Experimental results

In the laboratory, LuAu (Pm-3m) shows a melting point of 2053 K.
According to lab measurements, SrMoO3 (Pm-3m, polycrystal) has a melting point of 1967 K.
In the laboratory, CrB2 (P6/mmm) shows a melting point of 2473 K.
According to lab measurements, Rh (Fm-3m) has a melting point of 2233 K.
According to lab measurements, C22H18N2O2S4 (P21/c) has a melting point of 511 K.
According to lab measurements, Ho2O3 (P63/mmc) has a melting point of 2692 K.
According to lab measurements, Li5Tl2 (R-3m) has a melting point of 721 K.
According to lab measurements, MgGeO3 (C2/c) has a melting point of 1973 K.
According to lab measurements, V0.85Ta0.15 (Im-3m) has a melting point of 2098 K.
In the laboratory, KBi2 (Fd-3m) shows a melting point of 838 K.
According to lab measurements, As2Te3 (C2/m) has a melting point of 648 K.
In the laboratory, LuF3 (P-3m1, powder) shows a melting point of 1455 K.
According to lab measurements, Yb2Ga (Pnma) has a melting point of 928 K.
According to lab measurements, Th2Zn17 (R-3m) has a melting point of 1288 K.
In the laboratory, CrBr2 (C2/m) shows a melting point of 1115 K.
In the laboratory, B2O3 (P3121) shows a melting point of 723 K.